Laboratory data

As measured, Co2SiO4 (Pnma) is found to have a unit cell of a = 10.3 Å, b = 6 Å, c = 4.78 Å, 10.6 Å³ per atom.

Hf9BMo4 (P63/mmc) was studied experimentally, and its unit cell equals a = 8.56 Å, c = 8.49 Å, 19.3 Å³ per atom.

As measured, LiCuVO4 (Imma, orthorhombic) is found to have a unit cell of b = 5.81 Å.

As measured, Li4Sr3Si2N6 (C2/m, 200 K) is found to have a unit cell of a = 6.13 Å.

Na4Cd2Si3O10 (C2/c) was studied experimentally, and its unit cell equals 13.2 Å³ per atom.

PH17C6IN (P212121, 223 K) was studied experimentally, and its unit cell equals a = 7.12 Å, b = 12.33 Å, c = 12.57 Å, 10.6 Å³ per atom.

CuH4C4N4 (P21/c, 203 K) was studied experimentally, and its unit cell equals 11.3 Å³ per atom.

As measured, Ta2VSn (Pm-3n) is found to have a unit cell of a = 5.17 Å.

As measured, SNF (P-421c) is found to have a unit cell of a = 9.19 Å, c = 4.3 Å.

C6H14N4O6 (Pnma, 119.7 K) was studied experimentally, and its unit cell equals a = 10.4 Å, b = 6.17 Å, c = 16.07 Å.

Y2AlSi2 (Immm) was studied experimentally, and its unit cell equals a = 4.05 Å, b = 5.75 Å, c = 8.66 Å.

UMo5O16 (P2, 293 K) was studied experimentally, and its unit cell equals 13.4 Å³ per atom.

As measured, Cr1.17Ga0.83O3 (R-3c, corundum (rhombohedral), hexagonal setting, 300 K) is found to have a unit cell of a = 4.96 Å.

As measured, Zn0.89Al0.11O (P63mc) is found to have a unit cell of a = 3.24 Å, c = 5.19 Å.

As measured, Na2Ni2TeO6 (P63/mcm, powder, hexagonal P2-type honeycomb layered, 300 K) is found to have a unit cell of a = 5.2 Å, c = 11.14 Å.

NaSi2(HO2)3 (Fdd2) was studied experimentally, and its unit cell equals a = 15.98 Å, b = 18.25 Å, c = 7.16 Å.